Measured properties

According to lab measurements, Nb0.85CoSb (F-43m, 100% dense, subtracted, 322 K) has a thermal conductivity of 5.9 W/(m K). In the laboratory, BaTiS3 (P63cm, in the basal plane, 295 K) shows a thermal conductivity of 0.39 W/(m K). In the laboratory, AgBiSe2 (Fm-3m, 300 K) shows a thermal conductivity of 0.62 W/(m K). According to lab measurements, CdF2 (Fm-3m, 300 K) has a thermal conductivity of 4.4 W/(m K). In the laboratory, LuNiSb (F-43m, polycrystal, subtracted, 300 K) shows a thermal conductivity of 5.9 W/(m K). According to lab measurements, CoCu2SnS3Se (I-42m, 97% dense, 298 K) has a thermal conductivity of 2.7 W/(m K). According to lab measurements, BiAgOSe (P4/nmm, polycrystal, 90.7% dense, 295 K) has a thermal conductivity of 0.61 W/(m K). According to lab measurements, Pb0.4Sn0.6Te0.9Se0.1 (Fm-3m, subtracted, 295 K) has a thermal conductivity of 0.74 W/(m K). According to lab measurements, Y2Si2O7 (C2/m, 295 K) has a thermal conductivity of 5.4 W/(m K). In the laboratory, Cs2Sn(ICl)2 (I4/mmm, 300 K) shows a thermal conductivity of 0.6 W/(m K). According to lab measurements, Cu0.8Ag0.2InTe2 (I-42d, subtracted, 295 K) has a thermal conductivity of 2.5 W/(m K). In the laboratory, WSe2 (P63/mmc, along c, 295 K) shows a thermal conductivity of 2.2 W/(m K). In the laboratory, UO2 (Fm-3m, at room temperature) shows a thermal conductivity of 9.7 W/(m K).